Some typical values of the gap are 2.26 eV for Pb3.0SBr1.2I2.8, 7.6 eV for lithium bromide (LiBr), 2.05 eV for Cs3Bi2I6Br3 and 1.84 eV for BiOBr0.625I0.375.